Gd₄Ti(SeO)₄
Forbidden gap: 0.38 eV

CsZnGdTe₃
Forbidden gap: 2.12 eV

GdPdBi
Forbidden gap: 0.08 eV

Gd₄Sb₃
Forbidden gap: 0 eV